- GeO2 (P42/mnm, 298 K): Enthalpy of the transition from quartz-type (hexagonal, P3121) to rutile-type (tetragonal) GeO2 at 298 K, H(rutile) minus H(quartz-type), per mole of GeO2 (negative: rutile is lower): value (measured) -6.08 kcal/mol
- CuI (P-3m1, 648 K): Enthalpy of transition from zinc-blende CuI to the hexagonal (P-3m1) beta phase at 648 K and ambient pressure, H(beta) minus H(zinc blende) per mole of CuI; positive means zinc blende is lower: value (measured) 0.61 kcal/mol
- InP (F-43m): Interaction parameter Omega of the InP-GaP solid solution at x = 0.5, with mixing enthalpy = Omega x(1-x) per mole of cation-anion pairs (positive means endothermic); indirect, from measured liquidus and solidus lines, second of four quoted determinations: value (measured) 3.5 kcal/mol